Going from NaYbSe2 to Cs2NaY0.997Ce0.003Br6, the band gap rises from 1.9 eV to 6.16 eV.